The band gap of RhTeCl is approximately 0.7 eV.

Pb4SCl6 is a semiconductor. Its band gap is approximately 2.5 eV.